Laboratory data

compound & method & Vickers hardness [GPa] \\
\hline
YMn2Si2 (I4/mmm, (001) face) & experiment & 5.6 \\
Ni0.963Fe1.964Ca0.027Co0.014Si0.014Cr0.012Al0.010Mg0.004O4 (Fd-3m) & experiment & 8.99 \\